How wide is the forbidden gap in calcium diiodide? It's about 6.0 eV.

The forbidden gap is 8.3 eV in La2CaB10O19, against 3.9 eV in Ca2.5Sr0.5Ti2O7.

It takes around 4.02 eV to lift an electron across the forbidden gap of calcium pyroantimonate.